| Crystal | $E_g$ (eV) |
|---|---|
| Al2Cu | 0 |
| dicalcium cuprate (Ca2CuO3) | 1.7 |
| Cu1.10Ga1.09Ge0.91S4 | 2.49 |
| NdCuO2 | 3.14 |
| DyNiSb | 0.13 |
| Dy4GaSbS9 | 2.58 |
| Dy2Mo2O7 | 0.17 |
| dysprosium oxide (Dy2O3) | 5.0 |
| DyV2BiO8 | 2.66 |
| Dy4O4Se3 | 1.32 |